For Sr₂ZnGe₂O₇, $E_g$ = 4.31 eV. Tristrontium aluminate (Sr₃Al₂O₆) has a band gap of about 6.3 eV.